Ba3Ge2O4Te3 possesses a bandgap of 2.08 eV. AgTe4Au has no bandgap: it is a metal.